[lab-measured] CeCoGe3 (I4mm): Néel temperature (antiferromagnetic order) at ambient pressure of CeCoGe2.25Si0.75, that is CeCoGe3 with 25% of its Ge atoms replaced by Si: value = 5.5 K
[lab-measured] MgCo2 (P63/mmc): Curie temperature: MgCo2 orders ferromagnetically on cooling below this temperature: value = 321 K
[lab-measured] Fe2O3 (R-3c, film, 150 nm): Approximate Morin temperature (antiferromagnet with spins along c below it, canted weak ferromagnet with spins in the basal plane above it) at the surface of a 150 nm hematite film on sapphire doped with 1% Sn, up from about 200 K in the undoped film; in bulk hematite Sn is reported to lower it instead: value = 300 K
[lab-measured] CrAsRh (P-62m): Néel temperature of CrRhAs, below which the paramagnet orders as a metallic antiferromagnet with spins in the ab plane (probably noncollinear): value = 150 K